Table 9. Energy gap of some solids
Material	Eg (eV)
silver selenite	3.72
CuAgZnSnS4	1.4